CsTi0.5W1.5O6 is a wide-gap material. Its band gap is 3.5 eV.

Tungsten hemiboride is a metal (Eg = 0 eV).

Consider tricalcium tungstate, which has a band gap of 3.6 eV.

RhW has no band gap: it is a metal.